BaHgSnSe₄ is a semiconductor with a forbidden gap of approximately 1.98 eV. Hg0.8Cd0.2Te possesses a forbidden gap of 0.17 eV. CsHgYSe₃'s forbidden gap is about 2.54 eV. Hg₂GeTe₄ (E_g = 0.4 eV) is a narrow-gap material.